| Material | Band gap (eV) |
|---|---|
| CePtIn | 0 |
| CoIn₈Y₂ | 0 |
| CuGa0.25In0.75Se2 | 1.13 |
| CdGaInS₄ | 2.58 |
| CuGa0.95In0.05S2 | 2.41 |
| AgIn₂ | 0 |